E_g(BaSrInO₃F) = 4.08 eV.

What is the gap of Li₂SrTa₂O₇? It is 3.9 eV.